Gap
- AgBi(PS3)2: 1.7 eV
- Ca4Bi6O13: 2.82 eV
- BiLa: 0 eV
- YPdBi: 0.1 eV
- TlBiP2S6: 1.81 eV
- Bi2Te2.1Se0.9: 0.33 eV
- BiFeWO6: 2.35 eV
- BiGdO3: 2.25 eV
- Bi2Sn2O7: 2.75 eV
- BiMnVO5: 1.8 eV